The band gap of LiMgP0.83V0.17O4 (3.9 eV) is narrower than that of Na₂MoO₄ (4.57 eV).

NaLa(WO₄)₂ (Eg = 4.07 eV) is a wide-gap material.

GdAl₃(BO₃)₄ (Eg = 7.08 eV) is an insulator.